Measured properties

composition	value (experimental) [A]
Ba(NiAs)2 (I4/mmm, powder, 300 K): Approximate c lattice constant of tetragonal BaNi2As2 at the kink in its near-linear decrease with pressure, near 8 GPa at 300 K (c is about 11.62 A at ambient pressure)	10.8
K2SnCl6 (P4/mnc, P21/n setting): Measured lattice constant a of the monoclinic phase (No. 14) in the P21/n setting, stable below 255 K; temperature of measurement not stated	7.02
NiSi (Pmmn, polycrystal, 295 K): Lattice constant c (the longest axis) of Pmmn NiSi under 9.8 GPa of hydrostatic pressure at room temperature, down from 4.701 A at zero pressure	4.65
SbSeI (Pnma): Spacing of the (200) planes (half of lattice constant a) when 25% of the Se in SbSeI is replaced with S; down from 4.354 A in pure SbSeI in the same study	4.312